Band gap
- Sr2Ni0.2Zn0.8TeO6: 4.05 eV
- Ag2SrGeS4: 1.73 eV
- Li3SrMnN3: 1.11 eV
- strontium yttrate: 6.1 eV
- strontium selenide (SrSe): 3.81 eV
- SrPd3O4: 0.22 eV